Some typical values of the band gap are 0 eV for Hg3Li, 0 eV for MnHg, 2.7 eV for HgIBr, 2.01 eV for K2HgSnSe4, 2.13 eV for HgI2 (tetragonal) and 1.99 eV for In0.4Ga1.6HgSe4.